Pr2MnNiO6 (P21/c, polycrystal, 5 K) was studied experimentally, and its saturation moment per atom equals 0.548 μB.

CeCd0.7Sb2 (P4/nmm, tetragonal ZrCuSi2-type, 1.8 K) was studied experimentally, and its saturation moment per atom equals 0.3892 μB.

As measured, Co2FeSi (Fm-3m, L2_1 Heusler, 5 K) is found to have a saturation moment per atom of 1.492 μB.

As measured, GdFe2Zn20 (Fd-3m, cubic CeCr2Al20 type, 1.85 K) is found to have a saturation moment per atom of 0.2826 μB.